Gap
- Ga4SnSe7: 2.55 eV
- K3AgSn3Se8: 1.8 eV
- AuSn2: 0 eV
- LaRuSn3: 0 eV